Cs₃Sb₂Br₉
Band gap: 2.36 eV

Cs₂Au₂Br₆
Band gap: 1.6 eV

Hg₃AsSe₄Br
Band gap: 2.1 eV

CsPbBr₂Cl
Band gap: 2.57 eV

Cs₂TeBr₆
Band gap: 2.2 eV

CrSBr
Band gap: 1.5 eV